Band gap
- Ag0.25Zn0.75: 0 eV
- Ba2ZnS3: 3.18 eV
- Zn3As2: 0.93 eV
- ZnTe: 2.26 eV
- Zn(OH)F: 3.6 eV
- V2Zn3O8: 2.96 eV